| Compound | Eg (eV) |
|---|---|
| Yb2Ni12P7 | 0 |
| Cd2P3I | 1.74 |
| Rh2P | 0 |
| Te2P2O9 | 4.3 |
| InAs0.66P0.34 | 0.7 |
| Rb3AuP2Se8 | 2.22 |
| RbTiPO5 | 3.35 |
| Cd3As1.32P0.68 | 0.23 |
| LaPO4 | 8.7 |
| AsP | 0.23 |